| Compound | $E_g$ (eV) |
|---|---|
| Na₂MgPb | 0 |
| Mg₃Pb₃TeP₂O₁₄ | 4.96 |
| PbI₂ | 2.32 |
| Pb₅Ge₃O₁₁ | 3.2 |